{"formula": "B10H14S (P212121, 150 K)", "source": "lab-measured", "unit cell": "a = 7.127 Å, b = 11.684 Å, c = 11.88 Å, 9.89 Å³ per atom"}
{"formula": "LiH (Fm-3m)", "source": "lab-measured", "unit cell": "a = 4.085 Å, 8.52 Å³ per atom"}
{"formula": "C11H8N (P21/c, 120 K)", "source": "lab-measured", "unit cell": "10.29 Å³ per atom"}
{"formula": "Sr2Cr1.305Re0.695O6 (Fm-3m)", "source": "lab-measured", "unit cell": "a = 7.804 Å"}
{"formula": "U2Al19Co6 (C2/m)", "source": "lab-measured", "unit cell": "15.50 Å³ per atom"}
{"formula": "Ba3Mg4Au4 (Immm)", "source": "lab-measured", "unit cell": "a = 4.479 Å, b = 8.431 Å, c = 15.642 Å"}
{"formula": "KHF2 (I4/mcm)", "source": "lab-measured", "unit cell": "a = 5.668 Å, c = 6.801 Å"}
{"formula": "CuBi0.96Pb0.04TeO (P4/nmm)", "source": "lab-measured", "unit cell": "a = 4.042 Å, c = 9.572 Å"}
{"formula": "Mg3Al2Si3O12 (Ia-3d)", "source": "lab-measured", "unit cell": "a = 11.457 Å, 9.40 Å³ per atom"}
{"formula": "ZrMn6Ge4.8Ga1.2 (P6/mmm, 300 K)", "source": "lab-measured", "unit cell": "a = 5.156 Å, c = 8.181 Å"}
{"formula": "CS2NF5 (P-1)", "source": "lab-measured", "unit cell": "15.72 Å³ per atom"}
{"formula": "Pr2TeO2 (I4/mmm, powder)", "source": "lab-measured", "unit cell": "a = 4.054 Å, c = 12.826 Å"}